The band gap of Bi2O3 (α) is around 2.85 eV. The band gap in BiNiO3 amounts to about 1.1 eV. The band gap of Bi0.6Dy0.4VO4 is 2.62 eV. Ba2LaBiO6 possesses a band gap of 1.6 eV. Ba5In4Bi5 has a band gap of 0 eV. It is a metal. Another example is LaBiSSeO, with a band gap of 0.5 eV.